Zinc monoxide (ZnO) is known to have a band gap of 3.35 eV.

InGaZn₉O₁₂ is known to have a band gap of 3.02 eV.

Ag₅Zn₈ is a metal (Eg = 0 eV).

AuZn is a metal (Eg = 0 eV).